Table 8. Forbidden gap of some solids
Material	Eg (eV)
Li2HgSnSe4	1.93
Tl2Hg3Se4	1.57
Ba3In2Ag2Se2O5	1.44
LiGaSe2	3.57
In2Se3 (R3m)	1.35
CsAgPSe3	2.55
CsInSe2	2.81
Cu3SbSe3	0.95
Cu2ZnSnSe4	1.0
Hg0.316Cd0.684Se	1.03